Rb3Na(MoO4)2 is known to have a band gap of about 4.84 eV. YTiO3's band gap is approximately 1.0 eV.